{"formula": "SiC (P63mc): Solubility limit of vanadium in SiC during sublimation growth, as V atoms per unit volume", "source": "measured", "value [10^17 cm-3]": 4}